SnMo6S6Se2 has no band gap: it is a metal.

Ni4Mo is a metal ($E_g$ = 0 eV).

The band gap of Bi4MoWO12 is 2.59 eV.

What is the band gap of Mo6Te6I2? It has none, as it is a metal.

Take the band gap of Zn2Mo3O8 to be around 1.9 eV.

ZrMo2 has no band gap: it is a metal.

In2Mo15Se19 is a metal, with no band gap.

YbMo6Se8 has no band gap: it is a metal.

The band gap in Bi2Mo3O12 amounts to around 2.88 eV.

Sr2CaMoO6 has a band gap of 2.7 eV.